| Material | Band gap (eV) |
|---|---|
| CsSnCl2.7Br0.3 | 2.71 |
| Cs2SnCl4.25Br1.75 | 3.77 |